For Pb3Sb8S15, $E_g$ = 1.6 eV. For ScNiSb, the band gap is approximately 0.38 eV.